Values from experiment

KTa0.91Nb0.09O3 (Pm-3m) by measurement -> unit cell a = 3.987 Å
SiSe2 (Ibam) by measurement -> unit cell b = 9.669 Å
RbLuSe2 (R-3m, 153 K) by measurement -> unit cell a = 4.129 Å, c = 23.614 Å, 29.06 Å³ per atom
KIO2F2 (Pca21) by measurement -> unit cell c = 8.447 Å
Rb3BP2 (C2/c) by measurement -> unit cell 32.33 Å³ per atom
LiAlTe2 (I-42d) by measurement -> unit cell c = 11.64 Å
K2SiF6 (P63mc) by measurement -> unit cell a = 5.646 Å, c = 9.232 Å, 14.16 Å³ per atom
KInP2O7 (P21/c, 293 K) by measurement -> unit cell 14.16 Å³ per atom
Bi2O3 (P21/c, powder, alpha, monoclinic, 300 K) by measurement -> unit cell a = 5.849 Å, b = 8.164 Å, c = 7.504 Å
Dy2Rh3Ga (R-3m, polycrystal) by measurement -> unit cell c = 11.798 Å
BAs (F-43m) by measurement -> unit cell a = 4.777 Å, 13.63 Å³ per atom
Bi (R-3m) by measurement -> unit cell a = 4.546 Å, c = 11.862 Å, 35.39 Å³ per atom
GdS2 (P21/c) by measurement -> unit cell c = 7.879 Å
Na3PrB2O6 (P21/c, 293 K) by measurement -> unit cell 12.51 Å³ per atom
ThTe (Pm-3m) by measurement -> unit cell a = 3.838 Å, 28.27 Å³ per atom
LiFeW2O8 (C2/c, 293 K) by measurement -> unit cell 10.83 Å³ per atom